Measured properties

formula	value (experimental) [A3/atom]
NiSi (Pmmn, polycrystal, 295 K): Volume per atom of Pmmn NiSi under 5.1 GPa of hydrostatic pressure at room temperature, down from 11.626 A3 at zero pressure	11.318